Measured properties

Y4Zr3O12 (R-3) | experimental | unit cell a = 9.729 Å, c = 9.103 Å
LiNbIn0.0024O3 (R3c) | experimental | unit cell a = 5.151 Å, c = 13.866 Å
Fe2H4O2F5 (Imma) | experimental | unit cell a = 7.47 Å, b = 10.93 Å, c = 6.603 Å, 10.37 Å³ per atom
Co3W3C (Fd-3m) | experimental | unit cell a = 11.112 Å
ZrAl3 (I4/mmm) | experimental | unit cell a = 3.998 Å, c = 17.28 Å, 17.26 Å³ per atom
VCu3Se4 (P-43m, powder, 295 K) | experimental | unit cell a = 5.571 Å
Gd3OsO7 (Cmcm) | experimental | unit cell a = 10.673 Å, b = 7.404 Å, c = 7.423 Å, 13.33 Å³ per atom
CoPtF6 (R-3) | experimental | unit cell a = 5 Å, c = 13.81 Å
Mg2Cu (Fddd) | experimental | unit cell a = 5.284 Å, b = 9.07 Å, c = 18.25 Å, 18.22 Å³ per atom
HfPtGe (Pnma) | experimental | unit cell a = 6.603 Å, b = 3.95 Å, c = 7.617 Å
Mn0.7Co0.3NiGe (P63/mmc) | experimental | unit cell a = 4.067 Å, c = 5.289 Å
Fe2.66Al0.19O4 (Fd-3m) | experimental | unit cell a = 8.373 Å
Ba2ScTaO6 (Fm-3m, powder) | experimental | unit cell a = 8.231 Å
ZnCuTeCl2O3 (Pccn) | experimental | unit cell a = 10.19 Å, b = 15.539 Å, c = 7.451 Å, 18.43 Å³ per atom
Ir0.051Pt0.949 (Fm-3m) | experimental | unit cell a = 3.923 Å
LaF3 (P-3c1) | experimental | unit cell a = 7.2 Å, c = 7.376 Å, 13.80 Å³ per atom